The forbidden gap of Gd3Sc2Ga3O12 is about 6.4 eV. With a forbidden gap of 2.52 eV, Zn0.25Mn0.75Ga2Se4 is a semiconductor.